FeGa2.634Al0.366 ($E_g$ = 0.4 eV) is a narrow-gap material. What is the gap of Ni3Ga? It has none, as it is a metal. UCoGa5 is a metal, with no gap. The accepted value for the gap of HgGa2S4 is around 2.84 eV.